compound, source, unit cell
CaLi2Si (Pmmn), measured, "a = 4.624 Å, b = 5.75 Å"
"NaZrTiBiO6 (Pnma, 295 K)", measured, "a = 5.646 Å, b = 7.979 Å, c = 5.601 Å"
Yb2O3 (Ia-3), measured, "a = 10.429 Å, 14.18 Å³ per atom"
TaSe2 (P63/mmc), measured, a = 3.436 Å
"SmFeAsO (P4/nmm, powder)", measured, "a = 3.94 Å, c = 8.502 Å"
RbGdS2 (R-3m), measured, a = 4.11 Å
"TaFeSb (F-43m, ceramic, cubic half-Heusler)", measured, a = 5.938 Å
"Na5Dy(WO4)4 (I41/a, powder, 300 K)", measured, "a = 11.456 Å, c = 11.357 Å"
Co3Sn1.4In0.6S2 (R-3m), measured, "a = 5.337 Å, c = 13.357 Å"
Cs2Ta6PbCl18 (R-3), measured, "a = 9.447 Å, c = 26.18 Å, 24.98 Å³ per atom"
"C7H7N2O3 (P-1, 100 K)", measured, 8.87 Å³ per atom
"NdP5O14 (P21/c, 290 K)", measured, 12.83 Å³ per atom
V (Im-3m), measured, "a = 3.016 Å, 13.72 Å³ per atom"
"C10H9BrRu (P21/m, 100 K)", measured, 10.49 Å³ per atom
Er2RuMg2 (I4/mmm), measured, "a = 3.384 Å, c = 20.294 Å"
"SrLaFeRuO6 (Pnma, 300 K)", measured, b = 7.856 Å
"K2MnC6O16N8H12 (P-1, 163 K)", measured, 10.67 Å³ per atom
"NaFe4Mo5O20 (P-1, 293 K)", measured, 14.16 Å³ per atom
"Nb2As0.7S0.3C (P63/mmc, 293 K)", measured, "a = 3.317 Å, c = 11.788 Å"
"Ca0.70Y0.30F2.30 (Fm-3m, 293 K)", measured, a = 5.524 Å
TiCo2Sn (Fm-3m), measured, "a = 6.06 Å, 13.91 Å³ per atom"
"H6C2SN3ClO (P21/c, 120 K)", measured, 10.94 Å³ per atom
TlAgSe (Pnma), measured, b = 4.638 Å
"C3H3Br (P-1, 262 K)", measured, 12.19 Å³ per atom